Measured properties

Si2Al4O4N4 (P63/m, ceramic, beta-sialon) | measured | band gap 5.0 eV
Sb2Se0.7S2.3 (Pnma, optical absorption) | measured | band gap 1.48 eV
CaS (Fm-3m) | measured | band gap 4.43 eV
GaSe (P63mc, film, 1 layer, scanning tunnelling spectroscopy (quasiparticle gap), 77 K) | measured | band gap 3.5 eV
Ba1.8H2.6I (P-3m1, UV-visible diffuse reflectance) | measured | band gap 3.1 eV
Bi1.99Sn0.01Te2Se (R-3m, doped, tetradymite type, ordered Te-Bi-Se-Bi-Te quintuple layers, ARPES) | measured | band gap 0.3 eV
Bi2Te2Se (R-3m, kawazulite, rhombohedral tetradymite-type, infrared transmission, 295 K) | measured | band gap 0.28 eV
CdSe (F-43m, film, zincblende, spectroscopic ellipsometry, 300 K) | measured | band gap 1.69 eV
Mg0.33Zn0.67O (P63mc, wurtzite, optical absorption, 300 K) | measured | band gap 4.0 eV
GaAs (F-43m, nanostructure, zinc blende, cathodoluminescence in SEM, 300 K) | measured | band gap 1.43 eV
CdGeP2 (I-42d) | measured | band gap 1.8 eV
Ag2HgI4 (I-4, nanostructure, diffuse reflectance) | measured | band gap 2.45 eV
CsPb0.6Sn0.4I3 (P4/mbm, tetragonal beta perovskite, UV-vis absorption) | measured | band gap 1.38 eV
Ca5Bi2(NH)2 (Pbam, powder, UV-vis reflectance) | measured | band gap 0.94 eV
La2O2Sb (I4/mmm, film, anti-ThCr2Si2 type tetragonal, optical absorption (FTIR and UV-vis-NIR)) | measured | band gap 0.17 eV
Sb4O5Cl2 (P21/c, powder, monoclinic, UV-vis diffuse reflectance) | measured | band gap 3.29 eV
Pb2WO5 (C2/c, powder, UV/Vis reflectance edge) | measured | band gap 3.4 eV
Ba3Sc1.5In0.5O5Cu2S2 (I4/mmm, diffuse reflectance) | measured | band gap 2.8 eV
Sb2Te3 (R-3m, film) | measured | band gap 0.15 eV
LaZnPO (P4/nmm, film, optical) | measured | band gap 1.7 eV
InCuTe2 (I-42d) | measured | band gap 0.96 eV
SiC (F-43m, 3C (zinc blende), photoluminescence) | measured | band gap 2.37 eV
CuIn0.57Al0.43Se2 (I-42d, film, long-wavelength edge of solar-cell quantum efficiency) | measured | band gap 1.52 eV
Sr2YNbO6 (P21/c, powder, diffuse reflectance) | measured | band gap 3.9 eV
GaAs0.38Sb0.62 (F-43m, photoluminescence peak, 77 K) | measured | band gap 0.8 eV
In0.53Ga0.23Al0.24As (F-43m, photoreflectance, 300 K) | measured | band gap 1.1 eV
Zn0.24Cd0.25Mg0.51Se (F-43m, 77 K photoluminescence of calibration layers, 295 K) | measured | band gap 2.9 eV
Y0.22Al0.78N (P63mc, spectroscopic ellipsometry) | measured | band gap 4.5 eV
AgMnO2 (C2/m, powder, indirect optical transition) | measured | band gap 1.43 eV
BaPS3 (P21/c, powder, UV-vis diffuse reflectance, 295 K) | measured | band gap 4.3 eV
W0.988Co0.012O3 (P21/c, film, UV-vis diffuse reflectance) | measured | band gap 2.89 eV
CsSbS6 (P21/c, experimental gap quoted from McCarthy and Kanatzidis) | measured | band gap 2.25 eV